Some typical values of the gap are 0 eV for Sr3Ir4Sn13, 0 eV for LaIrGe3, 0 eV for IrTi, 0 eV for UPt4Ir, 0.9 eV for KZrCuSe3 and 2.2 eV for NaK3Sn3Se8.